EuC4O4 has an energy gap of approximately 2.64 eV.

What is the energy gap of EuNi2P4? It has none, as it is a metal.

For CsEuCl3, the energy gap is around 2.91 eV.

The accepted value for the energy gap of LiEuAsS3 is approximately 2.0 eV.

Eu(CdP)2 is a semiconductor whose energy gap is 1.23 eV.

Consider CsEuAsS3, which has an energy gap of around 2.0 eV.